GaTe0.6Se0.4
Energy gap: 1.78 eV

BeTe
Energy gap: 2.8 eV